CoSc is metallic, so its band gap is 0 eV. The valence and conduction bands of ScTlS2 are separated by around 1.51 eV. Consider Y3Sc2Al3O12, which has a band gap of 6.0 eV. How wide is the band gap in Cu3ScS3? It's 1.86 eV. CdSc2S4 has a 2.3 eV band gap. For ScCuCa0.03O2, the band gap is 3.9 eV. How wide is the band gap in Ba3Sc2Cu2Se2O5? It's around 3.09 eV. Gd1.05Sc0.95Se3 is known to have a band gap of around 1.2 eV. CsSc(SeO3)2 is an insulator whose band gap is 5.2 eV. Ba3Sc1.5In0.5O5Cu2S2 exhibits a band gap of around 2.8 eV.